Zn₄In₂S₇ is a semiconductor. Its band gap is about 2.79 eV. Ba₂Sb₂O₂S₃ has a wider band gap (2.78 eV) than K₃Ta₂S₁₁ (2.21 eV). Consider EuCdGeS₄, which has a band gap of 2.5 eV.